Table 4. Band-gap energy of some solids
Material	Eg (eV)
Na6CdS4	2.92
Cd3Se3O10	4.39
CsCdGdSe3	2.6
Cd2Ta2O7	3.35
CdP2	2.02
Rb2Cd(SeO3)2	4.75
Cd0.99Be0.01Te	1.53
CsCdCeSe3	2.4
Cd3P2	0.55
Cu2CdGeS1.6Se2.4	1.61